Laboratory data

- C7H13ClN2O5 (P21/c, 293 K): unit cell (experimental) 9.6 Å³ per atom
- BaMn2Sb2 (I4/mmm, tetragonal ThCr2Si2-type, 300 K): unit cell (experimental) a = 4.4 Å, c = 14.33 Å
- TeP6H30N6O24 (R-3): unit cell (experimental) a = 11.16 Å, c = 17.86 Å, 9.6 Å³ per atom
- Zn0.85Mg0.15O (P63mc): unit cell (experimental) a = 3.25 Å, c = 5.2 Å
- H9C6Cl3O (P21/c, 178 K): unit cell (experimental) 12.3 Å³ per atom
- CrAs (Pnma): unit cell (experimental) a = 5.74 Å, b = 3.49 Å, c = 6.22 Å, 15.6 Å³ per atom
- MgF2 (P42/mnm): unit cell (experimental) a = 4.62 Å, c = 3.05 Å, 10.9 Å³ per atom
- Rb3MnF7 (P4/mbm): unit cell (experimental) a = 8.05 Å, c = 5.89 Å, 17.3 Å³ per atom